{"formula": "Fe3O4 (Fd-3m)", "source": "experimental", "unit cell": "a = 8.38 Å, 10.5 Å³ per atom"}
{"formula": "C27H18Br2 (C2, 153 K)", "source": "experimental", "unit cell": "11.9 Å³ per atom"}
{"formula": "Na2MgSiO4 (Pc)", "source": "experimental", "unit cell": "b = 5.48 Å"}
{"formula": "LiTiS2 (P-3m1, powder, hexagonal layered)", "source": "experimental", "unit cell": "a = 3.46 Å, c = 6.19 Å"}
{"formula": "Nd2FeCoO6 (Pnma)", "source": "experimental", "unit cell": "a = 5.47 Å, b = 7.67 Å, c = 5.41 Å"}
{"formula": "Ce0.9Zr0.1O2 (Fm-3m)", "source": "experimental", "unit cell": "a = 5.39 Å"}
{"formula": "BaLa2In2O7 (P42/mnm)", "source": "experimental", "unit cell": "a = 5.91 Å, c = 20.83 Å, 15.2 Å³ per atom"}
{"formula": "Ga4Fe3 (C2/m)", "source": "experimental", "unit cell": "13.9 Å³ per atom"}
{"formula": "BaTeMo2O9 (P21, 293 K)", "source": "experimental", "unit cell": "14.1 Å³ per atom"}
{"formula": "Gd2SnS5 (Pbam, 293 K)", "source": "experimental", "unit cell": "a = 7.73 Å, b = 11.29 Å, c = 3.82 Å"}
{"formula": "CH (P21/c, 298 K)", "source": "experimental", "unit cell": "9.3 Å³ per atom"}
{"formula": "SrFe0.5Ta0.5O3 (Pnma, powder, cation-disordered orthorhombic perovskite (Pbnm), Pbnm setting)", "source": "experimental", "unit cell": "a = 5.62 Å, b = 5.61 Å, c = 7.93 Å"}
{"formula": "CeSi2Ni2 (I4/mmm)", "source": "experimental", "unit cell": "a = 4.04 Å, c = 9.58 Å, 15.6 Å³ per atom"}
{"formula": "H2CCl (Pnma, 160 K)", "source": "experimental", "unit cell": "a = 7.87 Å, b = 9.4 Å, c = 5.89 Å, 13.6 Å³ per atom"}
{"formula": "AlP (F-43m)", "source": "experimental", "unit cell": "a = 5.47 Å"}
{"formula": "YInCu2 (Fm-3m)", "source": "experimental", "unit cell": "a = 6.6 Å, 18.0 Å³ per atom"}
{"formula": "MgH22SO15 (P-1, powder, 267 K)", "source": "experimental", "unit cell": "a = 6.75 Å, b = 6.82 Å, c = 17.28 Å"}
{"formula": "CdO (Fm-3m, film)", "source": "experimental", "unit cell": "a = 4.7 Å"}
{"formula": "NdTiO3 (Pnma, 290 K)", "source": "experimental", "unit cell": "a = 5.66 Å, b = 7.79 Å, c = 5.53 Å"}
{"formula": "YCo2 (Fd-3m)", "source": "experimental", "unit cell": "a = 7.21 Å"}
{"formula": "NiS (R3m)", "source": "experimental", "unit cell": "a = 9.48 Å, c = 3.15 Å, 13.6 Å³ per atom"}
{"formula": "Cu10Zn2Sb4S13 (I-43m)", "source": "experimental", "unit cell": "a = 10.38 Å"}
{"formula": "Os(SeBr6)2 (C2/m, powder)", "source": "experimental", "unit cell": "a = 14.05 Å, b = 11.05 Å, c = 6.5 Å"}
{"formula": "Ba2InBiS5 (Cmc21, 293 K)", "source": "experimental", "unit cell": "a = 4.25 Å, b = 18.25 Å, c = 12.69 Å, 27.4 Å³ per atom"}